K2PdCl4 is a semiconductor. Its band gap is around 1.83 eV.

K2FeGe3Se8 is known to have a band gap of about 1.95 eV.

KCa2Fe4As4F2 is a metal (E_g = 0 eV).

KTbSe4's band gap is about 1.65 eV.

KTa0.5Nb0.5O3's band gap is approximately 3.6 eV.

Another example is K2PdBr4, with a band gap of around 1.82 eV.

Going from K2Cu2Sn2Se6 to K2Cd2Te3, the band gap rises from 1.04 eV to 1.93 eV.

KHgSbSe3 possesses a band gap of 1.85 eV.

K8Na3Tl13 is a metal, with no band gap.